Reported measurements

When TbMg3 (Fm-3m, in a type-II face-centred cubic pattern) is measured, the magnetic order is antiferromagnetic. When PuSn3 (Pm-3m) is measured, the magnetic order is none. When CoH4(ClO)2 (C2/m, at low temperature) is measured, the magnetic order is antiferromagnetic. When DyMn2O5 (Pbam, orthorhombic Pbam (weakly distorted to Pm), LT commensurate magnetic phase, 2 K) is measured, the magnetic order is antiferromagnetic.